Laboratory data

compound, source, value [at% Si of cations]
"WO3 (P21/c, film): Si content, as Si/(Si+W), at and above which the room-temperature structure of Si-doped WO3 films matches the monoclinic Pc phase better than the P21/n phase of undoped WO3 (films with 0, 2.3, 6.3, 7.7 and 10.9 at% Si were compared; the distortion grows gradually with Si)", measured, 6